Ge12Pt4Th is a metal ($E_g$ = 0 eV). SrPt2Sb2 has no bandgap: it is a metal. UPt2 is a metallic conductor, and has no bandgap. The bandgap of LaPt2Ge2 is 0 eV, as it is metallic. PtTe is a metallic conductor, and has no bandgap. SmPt2Si2 is a metal, with no bandgap. The bandgap in Li2PtO3 amounts to about 2.3 eV. What is the bandgap of Nb3Pt? It has none, as it is a metal. PtGe2 has no bandgap: it is a metal. PrCu2Si2 is a metallic conductor, and has no bandgap.